Beryllium selenide's forbidden gap is 4.2 eV. Cu2GeS1.2Se1.8 is known to have a forbidden gap of 1.26 eV.